The band gap of PtTa is 0 eV, as it is metallic. U2PtC2 has no band gap: it is a metal. What is the band gap of PtCo? It has none, as it is a metal. LaPt5 has a band gap of 0 eV. It is a metal. For Pt3Y7, the band gap is zero. YPtSb is a narrow-gap material. Its band gap is about 0.16 eV. What is the band gap of UPtGa? It has none, as it is a metal. What is the band gap of PrOs4As12? It has none, as it is a metal. PrScO3 is a wide-gap material. Its band gap is about 4.74 eV. The band gap of PrTi2Al20 is 0 eV, as it is metallic.